La₂MnNiO₆ has a bandgap of approximately 1.4 eV.

The valence and conduction bands of chromium sesquioxide are separated by 3.4 eV.

KOs₂O₆ is a metal (E_g = 0 eV).

With a bandgap of 2.36 eV, BaTa₂V₂O₁₁ is a semiconductor.